Values from experiment

Measurements on Fe3RhN (Pm-3m) yield a Curie temperature of 505 K.
Measurements on BNi4Sm (P6/mmm, of the Sm moments, by magnetic susceptibility and magnetisation, for Sm) yield a Curie temperature of 39 K.
Measurements on EuOs4Sb12 (Im-3, by magnetisation measurements, on a single crystal) yield a Curie temperature of 9 K.
Measurements on CuP2U (I4/mmm, by magnetic and transport measurements, on a single crystal) yield a Curie temperature of 75 K.
Measurements on GdN (Fm-3m, roughly) yield a Curie temperature of 69 K.
By experiment, one obtains for InPtSm (P-62m, by magnetisation and resistivity) a Curie temperature of 25 K.
Measurements on EuO (Fm-3m, on a powder) yield a Curie temperature of 69.2 K.
By experiment, one obtains for FeSb2Tb6 (P-62m, of the Tb moments, by resonant ultrasound spectroscopy, for Tb) a Curie temperature of 253 K.